As₃Pd₅
Band gap: 0 eV

P₂Pd₃S₈
Band gap: 2.12 eV

Pd₃Bi₂Se₂
Band gap: 0 eV

CePd₂Ga
Band gap: 0 eV

YPd₃
Band gap: 0 eV

Pb₂Pd
Band gap: 0 eV

PdSc
Band gap: 0 eV

CaPd₂Bi₂
Band gap: 0 eV

Y₂PdGe₃
Band gap: 0 eV

Rb₂PdC₂
Band gap: 2.77 eV